| Crystal | Eg (eV) |
|---|---|
| K2CsSb | 1.0 |
| K6CdTe4 | 2.51 |
| KTaN2 | 2.5 |
| KCl | 8.5 |